LiI is an insulator whose band gap is 6.1 eV.

The band gap of CsMgI3 (4.8 eV) is narrower than that of SrIBr (5.7 eV).

With a band gap of around 1.76 eV, BiOBr0.375I0.625 is a semiconductor.

SnSe0.67S0.3I0.03 and Bi4BrI3O4 have band gaps of 0.97 and 1.78 eV, respectively.

HgI is a semiconductor with a band gap of approximately 2.37 eV.

AgBr0.75I0.25 possesses a band gap of about 2.45 eV.

Take the band gap of Cs2Sn2Br3I3 to be 1.56 eV.

For Bi2BrIO2, the band gap is 1.86 eV.